Values from experiment

| composition | value [1e-3 1/GPa], experimental |
|---|---|
| Mg2SiO4 (Imma): Mean linear compressibility of the b axis (about 11.45 Å), -(1/b)db/dP, under hydrostatic pressure from 0 to 10.12 GPa; positive means the axis shortens | 1.46 |
| CaMg(CO3)2 (R-3, powder, along c, 298 K): Mean linear compressibility of the hexagonal c axis at 298 K, -(1/c0) dc/dP, from a linear fit over a few GPa. Positive means that c shrinks under pressure | 5.5 |
| Mg2SiO4 (Imma): Mean linear compressibility of the b axis (about 11.44 Å), -(1/b)db/dP, under hydrostatic pressure from 0 to 7.3 GPa; positive means the axis shortens | 1.57 |
| LiIO3 (P63): Slope of the axial ratio c/a with pressure in a diamond anvil cell (all-round compression, not biaxial strain), at room temperature up to 23 GPa; negative means c/a falls on compression | -6.187 |
| V2Zn3O8 (Cmce, powder, Cmce setting, 295 K): Linear compressibility of the c axis (8.22 Å, Cmce setting) of Zn3V2O8 under hydrostatic pressure, not biaxial strain: fractional shortening per GPa, positive meaning contraction, from room-temperature data up to 15 GPa | 2.7 |
| AuI (P42/ncm, powder): linear compressibility along c, -(1/c) dc/dP, at ambient pressure | 9.76 |
| FeSe (Cmme, powder, 50 K): Linear compressibility -(1/c)(dc/dP) along the stacking axis c, at 50 K over 0-0.6 GPa (positive means contraction) | 17.6 |